The valence and conduction bands of Mo₄Ru₂Se₈ are separated by approximately 1.3 eV.

Ru₂Si₃ (orthorhombic) exhibits a forbidden gap of about 1.08 eV.

CaRuO₃ has a forbidden gap of 0 eV. It is a metal.

LiAg₃(RuO₃)₂ is a narrow-gap material whose forbidden gap is 0.1 eV.

Another example is RuGa₂, with a forbidden gap of 0.42 eV.

EuRu₄Sb₁₂ is a metallic conductor, and has no forbidden gap.

For RuB₂, the forbidden gap is zero.

What is the forbidden gap of RuTe₂? It is approximately 0.25 eV.

Nb₂Ru₃ has no forbidden gap: it is a metal.

How wide is the forbidden gap in RuSb₂? It's 0.3 eV.